Np is metallic, so its gap is 0 eV. Al8Fe4Np is a metal ($E_g$ = 0 eV).